For Ru₂Sc, the bandgap is zero.

Sc₆FeTe₂ is metallic, so its bandgap is 0 eV.

Sc₃NiC₄ has a bandgap of 0 eV. It is a metal.

Ba3Sc1.5In0.5O5Cu2S2's bandgap is 2.8 eV.

The bandgap of Co₂Sc is 0 eV, as it is metallic.

Another example is scandium(III) oxide (Sc₂O₃), with a bandgap of 6.0 eV.